OsAsS exhibits a bandgap of 1.3 eV. NaOsO₃'s bandgap is approximately 0.1 eV. Ca₂Os₂O₇ is a narrow-gap material with a bandgap of 0.24 eV. For OsP₂, the bandgap is 1.2 eV.